How wide is the band gap in Li3TaO4? It's about 4.65 eV. C8H22N2O20 is known to have a band gap of approximately 4.01 eV. For KVO3, the band gap is 3.1 eV. Bi12TiO20 is known to have a band gap of 3.1 eV.